When TbMn6Sn6 (P6/mmm, in size, the intrinsic part, magnetised along c, from scaling the Hall conductivity) is measured, the anomalous hall conductivity is 140 S/cm.
Researchers measured MnNiSb (F-43m, in size, the intrinsic part, with the magnetisation along [110], from 2 to 300 K, by scaling of the Hall resistivity, on a single crystal) and found that its anomalous hall conductivity is 135 S/cm.